Experimental results

[experimental] Sr2CoClO3 (P4/nmm, at 3 K, by neutron diffraction, on a powder): direction of the moments = along [110]
[experimental] CeRhAl4Si2 (P4/mmm, at 3.2 K, by neutron diffraction, on a powder): direction of the moments = along c